Cu₂MgSn₃S₈
Gap: 1.65 eV

Na₂SnO₃
Gap: 4.2 eV